The energy gap of mercurous iodide (HgI) (2.37 eV) is narrower than that of strontium bromoiodide (5.7 eV). What is the energy gap of zinc diiodide? It is 4.75 eV. The valence and conduction bands of HgI2 (tetragonal) are separated by around 2.13 eV. With an energy gap of around 0.2 eV, Nb3Se12I is a narrow-gap material. Lithium iodide (LiI) exhibits an energy gap of 6.1 eV. With an energy gap of 1.3 eV, elemental iodine (I) is a semiconductor. Another example is silver bismuth tetraiodide (AgBiI4), with an energy gap of about 1.72 eV. Cobalt(II) iodate (Co(IO3)2) exhibits an energy gap of 3.7 eV. Cesium triiodogermanate (E_g = 1.6 eV) is a semiconductor.